Sr(RuO3)2 has a 0.4 eV band gap.

SrGe3 is a metal, with no band gap.